It takes 1.4 eV to lift an electron across the bandgap of Cu2Tl2SnS4. How wide is the bandgap in SiSn2S4? It's 2.0 eV. CuY3GeS7 is a semiconductor. Its bandgap is approximately 2.12 eV. Zirconium silicon sulfide (ZrSiS) has a bandgap of 0 eV. It is a metal.